Take the band gap of KTiNbO5 to be approximately 3.6 eV. K2TeBr6's band gap is 2.17 eV. The band gap in K2V3O8 amounts to around 0.5 eV. What is the band gap of KC3? It has none, as it is a metal. KBiS2 (alloy) and KPb2Br5 have band gaps of 1.23 and 4.12 eV, respectively.